indium borate
Band gap: 5.3 eV

CeNiIn₄
Band gap: 0 eV

Hg₃In₂Te₆
Band gap: 0.72 eV

Ga0.2In1.8Se3
Band gap: 1.98 eV

indium (In)
Band gap: 0 eV

In₄S₅
Band gap: 0.9 eV

CsInSe₂
Band gap: 2.81 eV

diindium trisulfide
Band gap: 2.0 eV

Cs₂InP₂S₇
Band gap: 3.24 eV

Ba₂GdInSe₅
Band gap: 2.24 eV